Table 4. Gap of some solids
Material	$E_g$ (eV)
LaCo2AsN	0
CoAs2	0.35
CeCo2Si2	0
Co2GeO4	3.16